SbI3 ($E_g$ = 2.3 eV) is a semiconductor. With a gap of 3.53 eV, Cs2AgBr2I is a wide-gap material. How wide is the gap in Cs2PbI2Cl2? It's 3.04 eV. The gap in Hg3S2I2 amounts to 2.25 eV.